Ga4B2O9 has an energy gap of 4.46 eV. CoTeO4 exhibits an energy gap of 2.42 eV. With an energy gap of approximately 2.04 eV, potassium bismuthate (KBiO3) is a semiconductor. Lutetium aluminium garnet is an insulator with an energy gap of approximately 7.0 eV. Consider Sr2NiTeO6, which has an energy gap of about 3.71 eV. Zinc rhodium oxide (ZnRh2O4) ($E_g$ = 2.2 eV) is a semiconductor.